The accepted value for the bandgap of Zn2BHO4 is about 5.33 eV. The valence and conduction bands of cadmium osmate (Cd2Os2O7) are separated by 0.08 eV. With a bandgap of 5.6 eV, lanthanum lutetium oxide (LaLuO3) is an insulator. For Bi2O2(BO2(OH)), $E_g$ = 2.85 eV. For Eu2CuO4, the bandgap is around 1.7 eV. What is the bandgap of K3Li2Nb5O15? It is around 3.2 eV.